For Mg2Cu, the bandgap is zero.

Cu0.75Ni0.25 has a bandgap of 0 eV. It is a metal.

CuGaS2 exhibits a bandgap of about 2.43 eV.

Cu3PSe4 is a semiconductor whose bandgap is approximately 1.35 eV.

The bandgap of SrCu2O2 is 3.3 eV.

Cu3N is characterized by a bandgap of 1.75 eV.

For Cu2CdSnSe4, Eg = 0.94 eV.

It takes 2.05 eV to lift an electron across the bandgap of Cu2CdGeS4.

The bandgap in LaOCuS amounts to approximately 3.1 eV.

Cu2.07Zn1.06Ge0.86Si0.10Se4 possesses a bandgap of 1.36 eV.